Laboratory data

InI3O9 (P63, 293 K) was studied experimentally, and its unit cell equals a = 9.541 Å, c = 5.266 Å, 15.97 Å³ per atom.
C5H5BrO (Cc, 295 K) was studied experimentally, and its unit cell equals 11.84 Å³ per atom.
Co2NiO4 (Fd-3m, nanostructure) was studied experimentally, and its unit cell equals a = 8.098 Å.
NbGaCo2 (Fm-3m) was studied experimentally, and its unit cell equals a = 5.95 Å, 13.17 Å³ per atom.
TbPdAl (Pnma, 295 K) was studied experimentally, and its unit cell equals a = 6.915 Å, b = 4.427 Å, c = 7.742 Å.
Bi3Re3O11 (Pn-3, KSbO3-type cubic) was studied experimentally, and its unit cell equals a = 9.367 Å.
K2Na2Eu4Nb2O13 (C2/c, 294 K) was studied experimentally, and its unit cell equals 14.85 Å³ per atom.
As measured, CeIn3 (Pm-3m) is found to have a unit cell of a = 4.69 Å.